Cu2NiSnSe4 has a band gap of 1.1 eV.

What is the band gap of Ag8SnSe6? It is 0.82 eV.

The band gap is 2.53 eV in Na4MgGe2Se6, against 1.95 eV in CdIn2Se2S2.

Going from Cu3PSe4 to CsZnYSe3, the band gap rises from 1.35 eV to 2.41 eV.

The band gap of Li2MgSnSe4 is 2.62 eV.

How wide is the band gap in Cu2ZnSn0.8Si0.2Se4? It's 1.3 eV.

AgFeSe2 is known to have a band gap of 0.23 eV.

CaSe exhibits a band gap of 3.85 eV.